USnPt (F-43m) by measurement -> unit cell a = 6.61 Å
Ru(CO)4 (Ibam, powder, 295 K) by measurement -> unit cell c = 5.72 Å
C10H8Br2Cl2N2Pt (P-1, 150 K) by measurement -> unit cell 13.1 Å³ per atom
CaH4C5N2O5 (P21/c, 295 K) by measurement -> unit cell 9.9 Å³ per atom
K2TeBr3.6I2.4 (P21/c) by measurement -> unit cell a = 7.7 Å, b = 7.82 Å, c = 13.39 Å
Sr2VFeAsO3 (P4/nmm) by measurement -> unit cell c = 15.67 Å
Fe23B6 (Fm-3m) by measurement -> unit cell a = 10.76 Å, 10.7 Å³ per atom
In0.692Pd0.848Au0.46 (Pm-3m) by measurement -> unit cell a = 3.23 Å
AlH2PbO2F3 (P-1) by measurement -> unit cell a = 6.27 Å, b = 6.82 Å, c = 5.06 Å
CuCO6N2H7Cl (Pnma, 150 K) by measurement -> unit cell a = 7.41 Å, b = 7.86 Å, c = 12.37 Å, 10.0 Å³ per atom
CsGaSe2 (C2/c, powder, 293 K) by measurement -> unit cell a = 7.65 Å
TiGePd (P-62m, 293 K) by measurement -> unit cell a = 6.6 Å, c = 3.7 Å, 15.5 Å³ per atom